Reported measurements

formula & method & value [mJ/m2] \\
\hline
Co (P63/mmc, film): Leading (sin^2) surface magnetic anisotropy constant of bare Co films on Ir(111), the coefficient of 1/thickness in the anisotropy energy density; sum of the free surface and the Co/Ir interface, positive favours perpendicular magnetisation & experiment & 0.64 \\
Cu (Fm-3m): Intrinsic stacking-fault energy of fcc Cu with 4.6 at.% of the Cu replaced by Al; absolute value, positive means the fault costs energy (lowered from 43 mJ/m2 in pure Cu) & experiment & 25 \\